Band gap
- strontium bismuth tantalum oxide: 4.0 eV
- CoTa₂: 0 eV
- LiNb0.75Ta0.25O3: 4.1 eV
- K₃Ta₃Si₂O₁₃: 4.1 eV